Band gap
- Y3GaO6: 5.49 eV
- yttrium(III) hydride (YH3): 2.45 eV
- Y6Ge2.5S14: 1.71 eV
- barium yttrium tantalate (Ba2YTaO6): 4.6 eV